Table 4. Band gap of some solids
Material	E_g (eV)
Dy2O2Bi	0
BiYWO6	2.71
Bi3TiNbO9	3.1
LuBi	0